Reported measurements

InP (F-43m, zinc blende, 300 K) | experimental | highest zone-centre phonon 303.7 cm⁻¹
K2PtI6 (P21/c, 295 K) | experimental | highest zone-centre phonon 184 cm⁻¹
Nb3Br8 (R-3m, 300 K) | experimental | highest zone-centre phonon 310 cm⁻¹
Cs2PtC2 (P-3m1, powder) | experimental | highest zone-centre phonon 1835 cm⁻¹
Rb3V2I9 (P63/mmc, powder) | experimental | highest zone-centre phonon 232 cm⁻¹
HCl (Cmc21, 77 K) | experimental | highest zone-centre phonon 2748 cm⁻¹
SrCa(MoO4)2 (I41/a) | experimental | highest zone-centre phonon 880 cm⁻¹
NbP (I41md) | experimental | highest zone-centre phonon 391 cm⁻¹
ScF3 (Pm-3m, powder) | experimental | highest zone-centre phonon 520 cm⁻¹
LiFePHO5 (P-1, powder) | experimental | highest zone-centre phonon 3270 cm⁻¹
ScTa(PbO3)2 (Fm-3m) | experimental | highest zone-centre phonon 830 cm⁻¹
RbI (Fm-3m, film) | experimental | highest zone-centre phonon 76 cm⁻¹